Laboratory data

Experiment gives Ni0.75Cu0.25Al2O4 (Fd-3m) a unit cell of a = 8.05 Å. Experiment gives LiNbIn0.027O3 (R3c) a unit cell of a = 5.16 Å, c = 13.87 Å. Experiment gives AgIn2Se3I (Fd-3m) a unit cell of a = 11.38 Å. Experiment gives NaCu2H3(SO5)2 (C2/m, 295 K) a unit cell of a = 8.81 Å, b = 6.2 Å, c = 7.5 Å. Experiment gives Gd2Zr2O7 (Fd-3m, polycrystal, 99% dense) a unit cell of a = 10.53 Å. Experiments find that ZrTiO4 (Pbcn, ceramic, columbite-type (alpha-PbO2), disordered cations, 300 K) has a unit cell of a = 4.79 Å, b = 5.44 Å, c = 5.02 Å. Experiments find that Fe0.8Co0.2Se (P4/nmm) has a unit cell of a = 3.76 Å, c = 5.48 Å. Experiment gives NaTiSi2O6 (P-1, 100 K) a unit cell of 10.9 Å³ per atom. Experiments find that C (P63/mmc, hexagonal graphite) has a unit cell of a = 2.46 Å, c = 6.71 Å. Experiment gives Ba3U2P4O20 (P21/c, 193 K) a unit cell of 14.9 Å³ per atom. Experiment gives Ag5Pb2O6 (P-31m, powder, hexagonal layered, Kagome silver layers) a unit cell of a = 5.93 Å, c = 6.41 Å. Experiment gives CH (P-4n2, 15 K) a unit cell of a = 7.66 Å, c = 9.18 Å, 8.4 Å³ per atom.